Band gap
- Nb₃Ge: 0 eV
- NbC0.5: 0 eV
- NbN0.8: 0 eV
- DyNbO₄: 4.93 eV
- PbBi₂Nb₂O₉: 2.88 eV
- Nb₃Se₄: 0 eV
- Nb₂Se₃: 0 eV
- Nb0.6Ru0.4: 0 eV
- Pb₃Nb₄O₁₃: 2.95 eV
- KTiNbO₅: 3.6 eV